The gap is 3.91 eV for Li6PS5I, 0.15 eV for CuIr2S4, 2.6 eV for CdLa2S4, 1.41 eV for SnS0.34Se1.66, 4.1 eV for Al2S3 and 2.8 eV for Sc2S3.